It takes 0.27 eV to lift an electron across the bandgap of PbSe. Another example is PdSe, with a bandgap of 0.2 eV. CuSe2 has a bandgap of 0 eV. It is a metal. AgFeSe2 has a 0.23 eV bandgap. How wide is the bandgap in Tb4Ti(SeO)4? It's 0.33 eV. Nd2Se3 possesses a bandgap of 1.6 eV.